Table 6. Forbidden gap of some solids
Material	E_g (eV)
SrIr4In2Ge4	0.25
Sr4Ta2O9	4.81
SrScCuS3	2.24
SrOs4As12	0
SrZnSiSe4	1.93
SrS	4.1
SrY2O4	6.1
SrCr2As2	0
SrBiClO2	3.5
SrSi6N8	3.6